| Material | Forbidden gap (eV) |
|---|---|
| Co(IO3)2 | 3.7 |
| ZnRh2O4 | 2.2 |